Laboratory data

| composition | standard entropy [J/(mol K)], lab-measured |
|---|---|
| Ba2MoO5 (Pnma, powder, 298.15 K) | 223 |
| CaMoO4 (I41/a, 298.15 K) | 121.7 |
| As (R-3m, 298.15 K) | 35.1 |
| FeCl3 (R-3, 298.15 K) | 147.8 |
| Bi2Te3 (R-3m, 298.15 K) | 261.1 |
| NiBr2 (R-3m, 298.15 K) | 122.4 |
| Pr(HO)3 (P63/m, 298.15 K) | 131.7 |
| CaWO4 (I41/a, 298.15 K) | 126.4 |
| RbAsF6 (R-3, 298.15 K) | 224.5 |
| Ru (P63/mmc, 298.15 K) | 28.5 |
| BiSeI (Pnma, give or take 1.5, at 298 K, by electromotive force measurements) | 147 |
| MgH2 (P42/mnm, 298.15 K) | 30.63 |
| NaOH (Cmcm, 298.15 K) | 64.44 |
| KCl (Fm-3m, 298.15 K) | 82.6 |
| In0.5Sb0.5 (F-43m, 298 K) | 43.55 |
| Cs4PbI6 (R-3c, powder, 298.15 K) | 659.5 |
| Fe2O3 (Fd-3m, powder, 298.15 K) | 93 |
| Ir (Fm-3m, 298.15 K) | 35.5 |
| GaTe (C2/m, 298.15 K) | 81.3 |
| GdF3 (Pnma, 298.15 K) | 114.8 |
| Be4Si2O7(OH)2 (Cmc21, 298.15 K) | 172 |
| SnSb2Te4 (R-3m, powder, 298 K) | 361.6 |
| RuTe2 (Pa-3, powder, 298.15 K) | 94.95 |
| AgTlTe (Pnma, 298 K) | 168.8 |